Laboratory data

NaInS1.5Se0.5 (R-3m, optical reflectance) was studied experimentally, and its band gap equals 2.89 eV. As measured, CdS (P63mc, film, hexagonal (wurtzite), UV-vis transmission) is found to have a band gap of 2.4 eV. As measured, Ba2TbBiO6 (C2/m, powder, diffuse reflectance) is found to have a band gap of 0.92 eV. VO2 (P21/c, film, monoclinic M1 insulator, ellipsometry and reflectance, 295 K) was studied experimentally, and its band gap equals 0.5 eV. InBO3 (R-3c, powder) was studied experimentally, and its band gap equals 5.4 eV. La2O3 (P-3m1, optical absorption edge (Prokofiev 1996)) was studied experimentally, and its band gap equals 5.4 eV. As measured, NdHfO2N (Pnma) is found to have a band gap of 3.4 eV. As measured, ZnSe (P63mc, optical transmission, 15 K) is found to have a band gap of 2.87 eV. ScTlS2 (P63/mmc, optical) was studied experimentally, and its band gap equals 1.51 eV. RbI (Fm-3m, film, rocksalt, UV transmission (optical density)) was studied experimentally, and its band gap equals 6.02 eV. As measured, Ga0.90In0.10Se (P-6m2, quoted from Karatay et al.) is found to have a band gap of 1.92 eV. As measured, In1.92Co0.08O3 (Ia-3, nanostructure, UV-visible) is found to have a band gap of 2.9 eV.